compound & method & unit cell \\
\hline
LaNiIn4 (Cmcm) & experiment & a = 4.48 Å, b = 16.89 Å, c = 7.22 Å \\
Co4H6Se4O15 (P21, 293 K) & experiment & 11.1 Å³ per atom \\
W0.6Mo0.4B2 (P63/mmc) & experiment & a = 3 Å, c = 13.91 Å \\
Ba2Hg (I4/mmm) & experiment & a = 4.2 Å, c = 15.19 Å, 44.7 Å³ per atom \\
Gd2CoAl4Si2 (I4/mmm, powder, 295 K) & experiment & a = 4.11 Å, c = 19.41 Å \\
GaH11C4S2N2 (P21/c, 298 K) & experiment & 10.0 Å³ per atom \\
SmSi3Pt5 (P63/m) & experiment & a = 15.92 Å, c = 3.96 Å, 16.1 Å³ per atom \\
Ag2F (P-3m1, powder, 20 K) & experiment & a = 2.98 Å, c = 5.69 Å \\
Ga2PdI8 (C2/m) & experiment & 39.7 Å³ per atom \\
YAl2 (Fd-3m) & experiment & a = 7.86 Å \\
Cu1.96S (P43212) & experiment & a = 4 Å, c = 11.29 Å \\
YCrO4 (I41/amd) & experiment & a = 7.11 Å, c = 6.25 Å, 13.2 Å³ per atom \\
Y0.98Bi0.02VO4 (I41/amd) & experiment & a = 7.12 Å, c = 6.3 Å \\
NdOBiS2 (P4/nmm, tetragonal P4/nmm) & experiment & a = 4 Å, c = 13.46 Å \\
Ba3AlAs3 (Cmce, 200 K) & experiment & a = 19.85 Å \\
Cr2O3 (R-3c) & experiment & a = 4.96 Å, c = 13.59 Å, 9.6 Å³ per atom \\
Fe0.97Ir0.03Si (P213, 295 K) & experiment & a = 4.5 Å \\
LuSeF (P63/mmc, powder) & experiment & a = 4.03 Å, c = 17.36 Å \\
V4FeCoO8 (I41/amd, 10 K) & experiment & a = 5.96 Å, c = 8.48 Å \\
Ce3InN0.91O0.05 (Pm-3m) & experiment & a = 5.05 Å \\
RbMnH2OF4 (C2/c) & experiment & 12.6 Å³ per atom \\
HgBi2S4 (C2/m) & experiment & a = 14.16 Å, b = 4.05 Å, c = 13.97 Å \\
Ba1.98Eu0.02SiO4 (Pnma) & experiment & c = 10.2 Å \\
C2H2O3N4 (P21/c, 150 K) & experiment & 10.3 Å³ per atom \\
ZrBr3.23 (P63/mcm) & experiment & c = 6.3 Å \\
C3HO2N7 (P21/c, 173 K) & experiment & 11.5 Å³ per atom \\
CeNi3 (P63/mmc, polycrystal) & experiment & a = 4.97 Å, c = 16.56 Å \\
YPd3S4 (Pm-3n, powder, cubic NaPt3O4 type) & experiment & a = 6.63 Å \\
Pr2Rh3Ga (R-3m, polycrystal) & experiment & c = 11.95 Å \\
Cu2ZnSnS4 (I-4, powder, kesterite, 298 K) & experiment & a = 5.43 Å, c = 10.84 Å \\
Mg0.3Cd0.7CO3 (R-3c) & experiment & a = 4.84 Å, c = 15.96 Å \\
H9C6N2ClO2 (Pca21, 296 K) & experiment & a = 13.45 Å, b = 6.38 Å, c = 9.73 Å, 10.4 Å³ per atom \\